The valence and conduction bands of Zr0.8Ti0.2S3 are separated by 1.65 eV.

NaZrCuSe3 (Eg = 1.0 eV) is a semiconductor.

For BaHf0.057Zr0.943S3, the energy gap is approximately 1.87 eV.

Pb3Zr5 is a metallic conductor, and has no energy gap.

With an energy gap of 3.2 eV, BaZr0.92Fe0.08O3 is a wide-gap material.

Zr4Pd2O is metallic, so its energy gap is 0 eV.